| Crystal | Bandgap (eV) |
|---|---|
| niobium pentachloride (NbCl5) | 2.7 |
| niobium digermanide (NbGe2) | 0 |
| LiNb0.25Ta0.75O3 | 4.18 |
| Ag2Nb4O11 | 3.1 |
| CuNbO3 (monoclinic) | 2.0 |
| Nb2P5 | 0 |